| Material | $E_g$ (eV) |
|---|---|
| SnWO4 (α) | 1.7 |
| CrNbO4 | 2.39 |
| Mn2O3 | 0.45 |
| CeO2 | 3.2 |
| Cu2OSeO3 | 2.5 |
| Gd2Sn2O7 | 4.9 |